Band gap
- Bi2O3 (α): 2.85 eV
- Bi1.1Sb0.9Te2S: 0.36 eV
- CsBiGeS4: 2.28 eV
- Sr3BiN: 0.89 eV
- Ca4Bi6O13: 2.82 eV
- BiGdO3: 2.25 eV